How wide is the band gap in strontium hexaaluminate (SrAl12O19)? It's 7.6 eV. CuAlGeSe4 is a semiconductor whose band gap is about 2.25 eV. The band gap in FeGa2.466Al0.534 amounts to about 0.35 eV. The conduction band of copper aluminum diselenide (CuAlSe2) lies 2.67 eV above its valence band. What is the band gap of Al0.28In1.72Se3? It is 2.0 eV. Ce3Al has a band gap of 0 eV. It is a metal. Al6Re has a band gap of 0 eV. It is a metal. Dialuminum trisulfide is a wide-gap material whose band gap is about 4.1 eV. CaAl2Si2 has a band gap of 0 eV. It is a metal. Al0.2Ga0.8Sb has a band gap of 0.94 eV.